Consider ScCuCa0.01O2, which has a band gap of 3.91 eV.

Bismuthyl fluoride (BiOF) has a 3.6 eV band gap.

YSeBO2 is a wide-gap material. Its band gap is about 3.45 eV.

Lithium indium oxide (E_g = 4.0 eV) is a wide-gap material.

SmHfO2N and Ba0.5Sr0.5Nb2O6 have band gaps of 2.85 and 3.4 eV, respectively.

Another example is trisilver arsenate, with a band gap of 1.55 eV.

Another example is barium yttrium niobate (Ba2YNbO6), with a band gap of 3.8 eV.

Lithium metavanadate is a wide-gap material whose band gap is 3.1 eV.

With a band gap of approximately 3.17 eV, Ti0.995Cu0.005O2 is a wide-gap material.